Some typical values of the forbidden gap are 1.43 eV for Rb2TeI6, 2.74 eV for RbGeBr3, 1.11 eV for Rb2Au2I6, 2.5 eV for RbAu(IO3)4, 2.6 eV for Rb2AgPS4, 2.37 eV for RbAuCl4, 4.83 eV for RbPb2Cl5, 2.0 eV for Rb4GeP4Se12, 3.1 eV for RbVO3 and 3.54 eV for Rb3Ti3P5O20.